UTeO is metallic, so its bandgap is 0 eV. E_g(Ga4B2O9) = 4.46 eV.